The energy gap of UCu₂Ge₂ is 0 eV, as it is metallic. GeS0.46Se0.54 has an energy gap of approximately 1.36 eV. GeS0.79Se0.21 is a semiconductor. Its energy gap is around 1.49 eV. The energy gap of Na₂In₂GeS₆ is about 3.17 eV. With an energy gap of about 1.54 eV, Cu2.06Zn1.02Ge0.57Si0.41Se4 is a semiconductor. GePt has an energy gap of 0 eV. It is a metal. Cr₃Ge is a metal, with no energy gap. YFe₂Ge₂ has an energy gap of 0 eV. It is a metal. Cu2GeS0.6Se2.4 (Eg = 1.07 eV) is a semiconductor. Li₄GeS₄'s energy gap is about 4.13 eV.